Values from experiment

K2PdCl4 (P4/mmm) by measurement -> unit cell a = 7.05 Å, c = 4.1 Å, 29.1 Å³ per atom
Dy3Co6Sn5 (Immm, polycrystal) by measurement -> unit cell a = 4.3 Å
MnSbRh2 (I4/mmm) by measurement -> unit cell c = 6.99 Å
Cs2TeBr6 (Fm-3m, powder) by measurement -> unit cell a = 10.87 Å
HoHSe (P-6m2) by measurement -> unit cell c = 3.87 Å
Ba2La2Ni(TeO6)2 (R-3, powder, 295 K) by measurement -> unit cell c = 27.6 Å
GaMo4Se8 (R3m, 40 K) by measurement -> unit cell a = 7.22 Å, c = 17.44 Å, 20.2 Å³ per atom
LiSn4Ir (I4/mcm) by measurement -> unit cell a = 6.57 Å, c = 11.3 Å, 20.4 Å³ per atom
CsLiF2 (C2/c) by measurement -> unit cell 17.9 Å³ per atom
CaSiNi2 (P63/mmc) by measurement -> unit cell a = 4 Å, c = 9.89 Å
Ni2P2O7 (P21/c) by measurement -> unit cell 10.4 Å³ per atom
Mn3As (Cmcm) by measurement -> unit cell c = 3.79 Å
C9H8ClNO3 (P-1, 120 K) by measurement -> unit cell a = 6.8 Å, b = 7.39 Å, c = 10.82 Å
BaHo2ZnO5 (Pnma) by measurement -> unit cell a = 12.35 Å, b = 5.71 Å, c = 7.07 Å, 13.9 Å³ per atom
Mn2.4Co0.6TeO6 (R-3, 295 K) by measurement -> unit cell a = 8.82 Å, c = 10.63 Å
CsZr2P3O12 (R-3c) by measurement -> unit cell a = 8.58 Å, c = 24.91 Å, 14.7 Å³ per atom
CeAg1.034Mg0.966 (P-62m) by measurement -> unit cell a = 7.83 Å, c = 4.33 Å
C5H12MnN2O9 (P-1, 293 K) by measurement -> unit cell 9.8 Å³ per atom
MgMn6Sn6 (P6/mmm, powder) by measurement -> unit cell a = 5.52 Å, c = 9.03 Å
H5C5NCl2 (P21/m, 173 K) by measurement -> unit cell 12.1 Å³ per atom
NaCeF4 (P-6) by measurement -> unit cell a = 6.15 Å, c = 3.78 Å
V (Im-3m, 298 K) by measurement -> unit cell a = 3.02 Å, 13.8 Å³ per atom
C8H6CdN4O6S2 (P-1, 300 K) by measurement -> unit cell 12.3 Å³ per atom
CaTiSiO5 (C2/c) by measurement -> unit cell 11.5 Å³ per atom
La2P2AuO (C2/m) by measurement -> unit cell a = 15.37 Å, b = 4.27 Å, c = 10.09 Å
Ga2O3 (C2/m, powder, beta, monoclinic, 300 K) by measurement -> unit cell b = 3.04 Å
In2S3 (I41/amd, powder, 298 K) by measurement -> unit cell a = 7.62 Å, c = 32.34 Å
NaCoF4 (Pbcn, powder) by measurement -> unit cell a = 4.96 Å, b = 5.52 Å, c = 10.8 Å
V7O13 (P-1) by measurement -> unit cell b = 7 Å
C6H8ONCl3 (P21/c, 299 K) by measurement -> unit cell 12.4 Å³ per atom
La3Ta2N6 (I4/mmm, 293 K) by measurement -> unit cell a = 4.07 Å, c = 20.45 Å, 15.4 Å³ per atom
La0.75Y0.25TaO2N (Imma, orthorhombic perovskite, Imma setting) by measurement -> unit cell a = 5.7 Å, b = 8.08 Å, c = 5.69 Å